The accepted value for the band gap of Na6Cd7S10 is about 2.62 eV. The band gap in Cd(LuS2)2 amounts to 2.5 eV.